For zinc metavanadate, the band gap is 2.09 eV.

What is the band gap of GaV4Se8? It is 0.17 eV.

How wide is the band gap in Zn3Pb3TeV2O14? It's about 3.68 eV.

RbCu2VS4 possesses a band gap of approximately 1.45 eV.

Potassium trivanadate has a 1.91 eV band gap.

The conduction band of potassium vanadium trioxide (KVO3) lies 3.1 eV above its valence band.

$E_g$(Mg2YVO6) = 2.9 eV.

Praseodymium orthovanadate possesses a band gap of around 3.06 eV.

For V2Zn3O8, $E_g$ = 2.96 eV.

Ti0.9532V0.0468O2 has a 3.12 eV band gap.